BaCuTeF is a semiconductor whose gap is approximately 2.3 eV. It takes 2.93 eV to lift an electron across the gap of Ba₂TeO. PdTe is a metal, with no gap. The gap in SnTe amounts to around 0.18 eV.